Laboratory data

compound	value (experimental) [GPa]
ScSb (Fm-3m, powder, 295 K): Pressure at which the first-order transition from the NaCl-type (B1) to the CsCl-type (B2) structure begins on compression at room temperature (approximate onset)	28
SnSe2 (P-3m1): Pressure above which two new Raman peaks appear beside the Eg and A1g modes (both of which stiffen on compression), marking the transition to a sqrt3 x sqrt3 x 1 superlattice at room temperature	17
BeO (P63mc): Pressure at which a new high-pressure phase first appears when wurtzite BeO is statically compressed (no transition seen up to 126 GPa)	137
BN (R3m, powder): Zero-pressure bulk modulus of BN in the P63/mmc structure (hBN) from hydrostatic compression at room temperature; the value of that phase itself, not a difference from R3m	27.4
SmS (Fm-3m, black to golden phase, both NaCl-type, 300 K): black (insulating) to golden (metallic) phase, increasing pressure	0.65
Ge2Sb2Te5 (P-3m1, powder): Approximate pressure at which initially trigonal Ge2Sb2Te5 becomes body-centred cubic under rising hydrostatic pressure; it stays crystalline, passes through an intermediate orthorhombic phase first, and returns to the trigonal structure on release	30
TlBiS2 (R-3m, 295 K): Hydrostatic pressure above which rhombohedral TlBiS2 undergoes a first-order structural phase transition on compression at room temperature (approximate onset)	4
InSe (P63/mmc, 3-layer polytype, powder): Zero-pressure bulk modulus of InSe in the rhombohedral R3m phase (γ polytype) from powder X-ray diffraction under pressure, 36 ± 10 GPa with B0' = 4.05; the modulus itself, not a difference from the P63/mmc phase	36